Forbidden gap
- Ba2Mg(BO2)6: 6.97 eV
- B2Ir3La: 0 eV
- B (β-rhombohedral): 1.56 eV
- W5SiB2: 0 eV
- VB2: 0 eV
- Ba2Ca(BO2)6: 6.97 eV